The energy gap of LaFS0.11Se0.89 is about 2.23 eV.

LaSb is metallic, so its energy gap is 0 eV.

It takes approximately 8.7 eV to lift an electron across the energy gap of LaPO4.

La3TaO7 is characterized by an energy gap of about 4.6 eV.

LaBiFe2O6 is a semiconductor. Its energy gap is around 2.17 eV.

The conduction band of LaGaS2O lies approximately 3.0 eV above its valence band.

The energy gap of AlLa3 is 0 eV, as it is metallic.

LaZn3P3 is a narrow-gap material whose energy gap is 0.4 eV.

La3Se4 is metallic, so its energy gap is 0 eV.

The energy gap in CuLa3GeS7 amounts to 2.57 eV.